MgSiO3 is an insulator with a band gap of around 8.8 eV.

Ba0.928Ca0.072Si2's band gap is about 1.17 eV.